For LaNb3O9, Eg = 3.22 eV. For SrNb2V2O11, Eg = 2.01 eV. Nb2O5 (Eg = 3.4 eV) is a wide-gap material. Sr2FeNbO6 possesses a band gap of 2.06 eV. The accepted value for the band gap of GaNb4Se8 is around 0.12 eV. NbAgSe2O7 is characterized by a band gap of 3.12 eV.